Mo₆S₆Br₂ is a metallic conductor, and has no forbidden gap. Hg₃Se₂Br₂ is known to have a forbidden gap of 2.22 eV. The conduction band of CsPb2Cl1.77Br3.23 lies approximately 3.91 eV above its valence band. The forbidden gap of lead bismuth oxybromide is approximately 2.47 eV.